Nickel(II) phosphate is a wide-gap material. Its bandgap is 4.74 eV. Sb₂Os is known to have a bandgap of 0.2 eV. What is the bandgap of OsZrP? It has none, as it is a metal. For OsTi, the bandgap is zero.